Bandgap
- Y₄Ti(SeO)₄: 0.32 eV
- Y₂C₂Br₂: 0 eV